In the laboratory, C6H8O5 (P2/c, 203 K) shows a unit cell of b = 3.647 Å.
In the laboratory, LiFeW2O8 (C2/c) shows a unit cell of 10.78 Å³ per atom.
In the laboratory, Al13(CrSi)4 (F-43m) shows a unit cell of a = 10.9 Å.
According to lab measurements, H5C4N3O2 (Fdd2, 120 K) has a unit cell of a = 19.782 Å, b = 22.36 Å, c = 4.691 Å, 9.26 Å³ per atom.
In the laboratory, RhF5 (P21/c) shows a unit cell of 13.83 Å³ per atom.
In the laboratory, Ba3AlS4Cl (Pnma, 296 K) shows a unit cell of a = 12.226 Å, b = 9.533 Å, c = 8.434 Å, 27.31 Å³ per atom.
According to lab measurements, CuH4C4(NBr)2 (C2/m) has a unit cell of a = 12.392 Å, b = 6.859 Å, c = 3.907 Å.
In the laboratory, Pr(FeSb3)4 (Im-3, polycrystal) shows a unit cell of a = 9.138 Å.
In the laboratory, Ca3SbN (Pm-3m) shows a unit cell of a = 4.854 Å, 22.87 Å³ per atom.
According to lab measurements, PoPb (Fm-3m) has a unit cell of a = 6.59 Å, 35.77 Å³ per atom.
According to lab measurements, H5C6I2N (P212121, 200 K) has a unit cell of a = 4.387 Å, b = 10.963 Å, c = 16.978 Å, 14.58 Å³ per atom.
According to lab measurements, CeGa0.87Si1.13 (I41/amd, 120 K) has a unit cell of c = 14.274 Å.
In the laboratory, Fe2Cu2Ge4O13 (P21/m, 130 K) shows a unit cell of 11.82 Å³ per atom.
According to lab measurements, Sm11Ni4In9 (Cmmm, polycrystal) has a unit cell of a = 14.6 Å.
In the laboratory, RbO3 (P21/c, 253 K) shows a unit cell of a = 6.452 Å, b = 6.022 Å, c = 8.763 Å.
According to lab measurements, SrHoCuS3 (Pnma, powder) has a unit cell of a = 10.149 Å, b = 3.933 Å, c = 12.952 Å.